Zn0.25Mn0.75Ga2Se4 has a 2.52 eV bandgap.

How wide is the bandgap in AgGa0.5In0.5Se2? It's 1.4 eV.

How wide is the bandgap in Ba2GaSe4? It's approximately 1.63 eV.

Ir2Ga9 is a metallic conductor, and has no bandgap.

The bandgap of Li3GaN2 is around 4.15 eV.

The conduction band of Ga4B2O9 lies around 4.46 eV above its valence band.

What is the bandgap of BaGa2Sb2? It is about 0.35 eV.

E_g(GaAs0.4P0.6) = 2.1 eV.

The valence and conduction bands of Ca2GeGa2S6O are separated by 3.15 eV.

LiGa0.55In0.45Te2 is a semiconductor with a bandgap of about 1.84 eV.